The energy gap in ErNi0.96Sb amounts to around 0.1 eV.

Sodium metathioantimonite (NaSbS2)'s energy gap is 1.73 eV.

The accepted value for the energy gap of FeSb2Te is 0.27 eV.

Ca3AlSb3 is a semiconductor. Its energy gap is 0.65 eV.

TiIrSb has an energy gap of around 2.4 eV.

With an energy gap of 1.72 eV, Sr2Sb2Se3O2 is a semiconductor.